LaOs₂
Band gap: 0 eV

LaS₃Y
Band gap: 2.0 eV

La₃Tl
Band gap: 0 eV

La₃Pd₅Si
Band gap: 0 eV

LaCrO₃
Band gap: 3.21 eV

CoLa₃
Band gap: 0 eV